UNi2Si2
Energy gap: 0 eV

LaNiAsO
Energy gap: 0 eV

TmNiSb
Energy gap: 0.26 eV

nickel phosphorus triselenide
Energy gap: 1.2 eV

CeNiGe3
Energy gap: 0 eV

U3Bi4Ni3
Energy gap: 0.1 eV